What is the band gap of CsCuS6? It is 2.2 eV.

The band gap of cesium hafnium chloride is approximately 5.6 eV.